Cu2BaGeS4 is known to have a bandgap of about 2.49 eV. Take the bandgap of Cu2WO4 to be approximately 1.97 eV.